W is metallic, so its bandgap is 0 eV. NaBiMo1.5W0.5O8 is known to have a bandgap of around 3.13 eV. W3Os is metallic, so its bandgap is 0 eV. For W2B, the bandgap is zero.